| Material | Eg (eV) |
|---|---|
| Rb2InP2S7 | 3.23 |
| copper diphosphide | 1.55 |
| ZnSnP2 (chalcopyrite) | 1.66 |
| LiEuPSe4 | 2.0 |